Some typical values of the band-gap energy are 0.31 eV for Dy₄Ti(SeO)₄, 2.3 eV for lanthanum sesquiselenide, 2.58 eV for Rb₂CdP₂Se₆, 0.25 eV for BaFe₂Se₃, 2.9 eV for Na₂ZnSe₂ and 1.5 eV for Tl₄SnSe₄.